NaF is known to have a band gap of about 11.5 eV.

Going from SrCuSF to K2SiF6, the band gap rises from 3.1 eV to 9.6 eV.

Consider SbF3, which has a band gap of 4.3 eV.